Values from experiment

| formula | value [milli-muB per Mn atom], lab-measured |
|---|---|
| Mn3Ge (P63/mmc, film, 100 nm, (0001) face, 300 K): Net uncompensated (weak ferromagnetic) in-plane moment per Mn atom at 300 K and 2 T of a 100 nm thick (0001) film of antiferromagnetic hexagonal Mn3Ge, not the ordered moment of a Mn atom; the source quotes 6 to 8 milli-muB per Mn for bulk crystals | 3.5 |